trilithium nitride (Li3N)
Band gap: 2.2 eV

LiMgVO4
Band gap: 3.43 eV